Table 2. Bandgap of some solids
Material	$E_g$ (eV)
SrCd2P2	1.29
LaIrP	0